SrGa2O4's band gap is 4.7 eV.

What is the band gap of Ir2Ga9? It has none, as it is a metal.

What is the band gap of FeGa5U? It has none, as it is a metal.

Gd3Ga5O12 is an insulator with a band gap of 5.7 eV.

LuFe2O4 possesses a band gap of about 0.5 eV.

For Fe5Si3, the band gap is zero.